GaCuO₂ (Pna21) has a 1.47 eV band gap. Ti0.9375V0.0625O2 is characterized by a band gap of 2.91 eV. La₂Co₂Se₂O₃ has a band gap of around 1.4 eV. The accepted value for the band gap of Li0.062Ni0.938O is about 3.89 eV. CuYO₂ has a wider band gap (3.5 eV) than Zn0.51Ga0.49N0.49O0.51 (2.65 eV). The valence and conduction bands of Fe(IO₃)₃ are separated by 2.1 eV. The band gap of BiCuTeO is 0.4 eV. Li₂CuMo₂O₈ has a band gap of 1.54 eV. It takes about 2.9 eV to lift an electron across the band gap of Sn₃O₄.